| Crystal | Energy gap (eV) |
|---|---|
| Si4Al2O2N6 | 6.2 |
| NiAl2O4 | 3.34 |
| Ga0.25Al0.75As | 2.0 |
| Pd2ZrAl | 0 |
| Al2O3 (sapphire) | 9.0 |
| ZrAl | 0 |